The gap in FeS amounts to 0.1 eV.

ScCuS2 (E_g = 2.05 eV) is a semiconductor.

RbCu2VS4's gap is around 1.45 eV.

The gap in Li2CdSnS4 amounts to 3.26 eV.

Ag2SrSiS4 (E_g = 2.08 eV) is a semiconductor.

What is the gap of MnTa4S8? It has none, as it is a metal.

OsAsS is a semiconductor. Its gap is about 1.3 eV.

HgBi2S4 possesses a gap of around 1.41 eV.

NbMo6S8 is metallic, so its gap is 0 eV.

It takes 2.88 eV to lift an electron across the gap of Y3GaS6.